Table 9. Band-gap energy of some solids
Material	Eg (eV)
ZrTiO4	3.65
KTiAsO5	3.29
ScVO4	3.49
CeClO	3.05